## PuAs (Fm-3m)
Measured results
Curie-Weiss temperature: 129 K

## EuMg2Bi2 (P-3m1, give or take 0.13, a mean over directions, from the magnetic susceptibility, on a single crystal)
Measured results
Curie-Weiss temperature: 1.31 K